Measured properties

| formula | value [meV/at.% Bi], lab-measured |
|---|---|
| InAs (F-43m, zinc blende): linear change of band gap with Bi content, dE/dx, in InAs1-xBix | -55 |